In the laboratory, MgCO3 (R-3c, 298.15 K) shows a heat capacity of 75.5 J/(mol K).